For K2Ce(PO4)2, E_g = 2.46 eV. SmOCl possesses a forbidden gap of 4.74 eV. It takes about 6.2 eV to lift an electron across the forbidden gap of Si4Al2O2N6. CaTa2O6 is a wide-gap material whose forbidden gap is around 4.0 eV. LuPO4 has a wider forbidden gap (8.27 eV) than Ba3Sc1.5In0.5O5Cu2S2 (2.8 eV). The forbidden gap is 3.5 eV in CuYO2, against 1.7 eV in Cu2PbO2. Take the forbidden gap of BiAgOS to be 1.5 eV. The conduction band of CsZr0.5W1.5O6 lies around 3.5 eV above its valence band.